In the laboratory, Ti (P63/mmc) shows a Vickers hardness of 0.886 GPa.
According to lab measurements, Ni3S4 (Fd-3m, load 0.98 N) has a Vickers hardness of 4.19 GPa.
According to lab measurements, Hf2SnC (P63/mmc) has a Vickers hardness of 4.5 GPa.
In the laboratory, TiN (Fm-3m) shows a Vickers hardness of 18 GPa.
According to lab measurements, Ni0.598Cu0.398Al (Pm-3m, load 0.49 N) has a Vickers hardness of 4.87 GPa.
In the laboratory, V5Ge3 (I4/mcm, polycrystal) shows a Vickers hardness of 7 GPa.
In the laboratory, SrF2 (Fm-3m, polycrystal, load 0.49 N) shows a Vickers hardness of 1.7 GPa.
According to lab measurements, Co1.75Cr0.25FeGe (Fm-3m, load 1.96 N, 295 K) has a Vickers hardness of 6 GPa.
According to lab measurements, FeS2 (Pa-3) has a Vickers hardness of 15.1 GPa.
According to lab measurements, ZrB12 (Fm-3m, polycrystal, load 0.49 N) has a Vickers hardness of 40.4 GPa.
In the laboratory, Pb0.95Fe0.07Nb1.93Ti0.05Ta0.01O6 (R3) shows a Vickers hardness of 4.63 GPa.
In the laboratory, ZrN (Fm-3m) shows a Vickers hardness of 15.8 GPa.